Table 4. Bandgap of some solids
Material	Eg (eV)
CeNi	0
YNi₄B	0
HfNiSn	0.49
NiCl₂	4.7